Consider CsZnErTe3, which has a forbidden gap of 2.12 eV. Aluminium telluride is characterized by a forbidden gap of 2.5 eV. The valence and conduction bands of cuprous telluride (Cu2Te) are separated by approximately 1.04 eV. The accepted value for the forbidden gap of KMnCuTe2 is about 0.95 eV. The forbidden gap of cobalt ditelluride is 0 eV, as it is metallic. Bismuth tellurobromide and Ba3GeTeS4 have forbidden gaps of 0.62 and 2.5 eV, respectively. Take the forbidden gap of Tl2InGaTe4 to be 0.88 eV. HfGeTe4 is a semiconductor. Its forbidden gap is 0.6 eV. With a forbidden gap of 4.9 eV, Zn3Pb3TeP2O14 is a wide-gap material.